Reported measurements

Co2NbSn (Fm-3m) by measurement -> unit cell a = 6.152 Å
La2CuO4 (Cmce, powder) by measurement -> unit cell a = 5.372 Å, b = 13.188 Å, c = 5.42 Å
Li0.1Zn0.9Ge1.1Ga0.9N3 (P63mc) by measurement -> unit cell a = 3.19 Å, c = 5.178 Å
Ni0.7Zn0.3 (Fm-3m) by measurement -> unit cell a = 3.597 Å
OsSe2 (Pa-3) by measurement -> unit cell a = 5.946 Å, 17.52 Å³ per atom
CeCu2.2Si1.144Ge0.856 (I4/mmm, 1.6 K) by measurement -> unit cell a = 4.091 Å, c = 9.908 Å
BHO2 (P21/c) by measurement -> unit cell 8.87 Å³ per atom
Y2MgNi1.90 (P4/mbm) by measurement -> unit cell a = 7.405 Å, c = 3.725 Å
La3FeGaSe7 (P63, powder) by measurement -> unit cell c = 6.35 Å
Nb3Pt0.5Rh0.5 (Pm-3n) by measurement -> unit cell a = 5.145 Å
TiH7C6Br4N (P21/c, 173 K) by measurement -> unit cell 15.21 Å³ per atom
LiH5C4O2 (C2/c, 294 K) by measurement -> unit cell 9.87 Å³ per atom
Cr3IrN (Pm-3m) by measurement -> unit cell a = 3.843 Å
VNi3 (I4/mmm) by measurement -> unit cell a = 3.54 Å, c = 7.22 Å, 11.31 Å³ per atom
Ni3Se4 (C2/m, powder) by measurement -> unit cell a = 12.15 Å
C6H12 (P21/c, 110 K) by measurement -> unit cell b = 11.144 Å